Cs2LiVO4
Band-gap energy: 3.7 eV

scandium vanadate (ScVO4)
Band-gap energy: 3.49 eV

LiMgP0.83V0.17O4
Band-gap energy: 3.9 eV

TmV2BiO8
Band-gap energy: 2.61 eV